| Crystal | E_g (eV) |
|---|---|
| Zn(OH)F | 3.6 |
| Si₆O₃H₆ | 2.6 |
| AlH₃ | 3.72 |
| Rb₂HC₃N₃O₃ | 4.96 |
| Ni(HO)₂ | 3.5 |
| C₃H₇NO₂S | 4.68 |
| C₁₄H₁₀ | 3.9 |
| In(OH)₃ | 5.15 |
| KH₂PO₄ | 7.0 |
| NH₄Zn₂BO₃Cl₂ | 6.53 |